What is the band gap of Bi4B2O9? It is 3.02 eV. LuNi2B2C is a metal, with no band gap. Another example is InBO3, with a band gap of 5.3 eV. Ga0.997B0.003Se exhibits a band gap of approximately 1.96 eV. For ZrB12, the band gap is zero. WB is a metal, with no band gap. Co2B is metallic, so its band gap is 0 eV. It takes 1.56 eV to lift an electron across the band gap of B (β-rhombohedral). For Mg10Ir19B16, the band gap is zero. CeBRh3 is a metal, with no band gap.